Al2Lu is metallic, so its energy gap is 0 eV.

For Ba3Lu4O9, Eg = 5.64 eV.